Table 8. Band gap of some solids
Material	$E_g$ (eV)
PrFe4P12	0
FeNi2Se4	0
CaFe2O4	1.9
FeAgO2	1.82
YbFe4P12	0
Bi2Fe4O9	2.1